Laboratory data

TaCu3S4 (P-43m, powder, optical spectroscopy) by measurement -> band gap 2.83 eV
GaSe (R3m) by measurement -> band gap 2.0 eV
InGaP2 (F-43m, 295 K) by measurement -> band gap 1.9 eV
AgZnPS4 (Pna21, powder, optical gap) by measurement -> band gap 2.76 eV
Zn0.95Cr0.05O (P63mc, film, diffuse reflectance) by measurement -> band gap 3.14 eV
GaSe (R3m, film, 1 layer, Scanning tunnelling spectroscopy, 77 K) by measurement -> band gap 3.5 eV
ZnGeAs2 (I-42d) by measurement -> band gap 1.15 eV
In0.53Ga0.23Al0.24As (F-43m, photoreflectance, 300 K) by measurement -> band gap 1.1 eV
Ca2CuO2Cl2 (I4/mmm, scanning tunnelling spectroscopy, 77 K) by measurement -> band gap 2.0 eV
SnS2 (P-3m1, film, optical absorption) by measurement -> band gap 2.0 eV
Mn4Si7 (P-4c2, film, optical absorption) by measurement -> band gap 0.4 eV
CaLa4Ti4O15 (P-3c1, powder, diffuse reflectance onset) by measurement -> band gap 3.79 eV